The gap in Ga0.6In0.4As amounts to about 0.9 eV.

CuAl0.5Ga0.5O2 has a gap of about 2.84 eV.

HgGa2Se4 is a semiconductor. Its gap is about 1.95 eV.

Y4GaSbS9 possesses a gap of approximately 2.06 eV.

With a gap of 0.12 eV, GaNb4Se8 is a narrow-gap material.

AuGa is a metallic conductor, and has no gap.

The gap of Ga2Se0.3Te2.7 is approximately 1.15 eV.

The conduction band of Ga0.917In0.083As0.079Sb0.921 lies approximately 0.62 eV above its valence band.

Mn2CoGa is a metal, with no gap.

What is the gap of Ga3Zr5? It has none, as it is a metal.